Tl₃TaS₄
Band gap: 2.6 eV

Dy₃GaS₆
Band gap: 2.8 eV